PdSe2
Band gap: 0.4 eV

Po
Band gap: 0 eV

PrVO4
Band gap: 3.06 eV

PrPt3Si
Band gap: 0 eV

PrScO3
Band gap: 4.74 eV

Pr2O3
Band gap: 3.8 eV

PrTi2Al20
Band gap: 0 eV

PrNi2B2C
Band gap: 0 eV

Pr2Rh3Ge5
Band gap: 0 eV

PrO2
Band gap: 2.0 eV